- EuNiGe3 (I4mm, fitted above 50 K, from a Curie–Weiss fit, on a polycrystal): effective paramagnetic moment (experimental) 7.8 μB